Gap
- Mn3B4: 0 eV
- NbRuB: 0 eV